Laboratory data

[lab-measured] Lu2SiO5 (C2/c, lowest exciton peak in synchrotron excitation spectrum of intrinsic luminescence, 8 K): optical gap = 6.6 eV
[lab-measured] La5Cu6O4S7 (Imma, powder, orthorhombic layered oxysulfide, diffuse reflectance, 298 K): optical gap = 2.0 eV
[lab-measured] Na3C3N3O3 (R-3c, powder, UV/Vis absorption edge): optical gap = 5.1 eV
[lab-measured] ZrGeTe4 (Cmc21, roughly, an indirect gap, at room temperature, from a Tauc plot, on bulk flakes): optical gap = 0.5 eV
[lab-measured] Cd0.98Lu0.02O (Fm-3m, film, UV-VIS absorption): optical gap = 2.4 eV
[lab-measured] CuAuSe4 (P21/m, roughly, at room temperature, by diffuse reflectance): optical gap = 0.5 eV
[lab-measured] MoSe2 (P63/mmc, monolayer, photoluminescence, 10 K): optical gap = 1.7 eV
[lab-measured] Ge2Sb2Te5 (P-3m1, optical absorption edge): optical gap = 0.5 eV
[lab-measured] Rb2PdC2 (P-3m1, at the absorption edge's inflection point, at an unstated temperature, by diffuse reflectance, on a powder): optical gap = 2.8 eV
[lab-measured] NH4Zn2BO3Cl2 (R32, UV absorption (cutoff) edge): optical gap = 6.5 eV
[lab-measured] Na2CaV4O12 (P4/nbm, at an unstated temperature, on a polycrystal): optical gap = 2.9 eV
[lab-measured] KBe2BO3F2 (R32, UV absorption edge): optical gap = 8.4 eV
[lab-measured] BaAlBO3F2 (P-62c, UV absorption edge (165 nm)): optical gap = 7.5 eV
[lab-measured] PtS2 (P-3m1, nanostructure, 1 layer): optical gap = 1.6 eV
[lab-measured] Tl2Mn2O7 (Fd-3m, polycrystal, interband onset of optical conductivity, 295 K): optical gap = 1.6 eV
[lab-measured] Cs2SnI5.28Cl0.72 (Fm-3m, UV-vis diffuse reflectance): optical gap = 1.4 eV